| composition | hole mobility [cm²/(V s)], lab-measured |
|---|---|
| Cu2Ga0.05Ge0.95Se3 (Imm2, 1e+21 carriers per cm³, Hall, 295 K) | 3 |
| Mg2Si (Fm-3m, Hall, 300 K) | 65 |
| Cu0.75Ag0.2InTe2 (I-42d, 1.1e+19 carriers per cm³, Hall, 295 K) | 40 |
| AsS (P21/c, drift, 298 K) | 12 |
| CuI (F-43m, 2e+14 carriers per cm³, Hall, 295 K) | 29 |
| FeS2 (Pa-3, 2e+18 carriers per cm³, Hall, 300 K) | 1 |
| PbTe (Fm-3m, 5e+18 carriers per cm³, Hall, 295 K) | 970 |
| CuBiSeO (P4/nmm, polycrystal, 97.5% dense, 1.1e+18 carriers per cm³, Hall, 295 K) | 8.81 |
| Pb0.8Sn0.2Se0.8Te0.2 (Fm-3m, 5.8e+18 carriers per cm³, Hall, 295 K) | 449.1 |
| CoSb3 (Im-3, 1e+17 carriers per cm³, Hall, 295 K) | 3300 |
| GaAs (F-43m, Hall, 295 K) | 450 |
| Pb0.4Sn0.6Se0.4Te0.6 (Fm-3m, 1.2e+20 carriers per cm³, Hall, 295 K) | 104.7 |
| Ca(ZnSb)2 (P-3m1, polycrystal, 3.1e+19 carriers per cm³, Hall, 300 K) | 83 |
| GeTe (R3m, 300 K) | 150 |
| Cu3VS4 (P-43m, Hall, 295 K) | 4 |
| FeCu2GeSe4 (I-42m, polycrystal, 9.2e+19 carriers per cm³, Hall, 300 K) | 6.76 |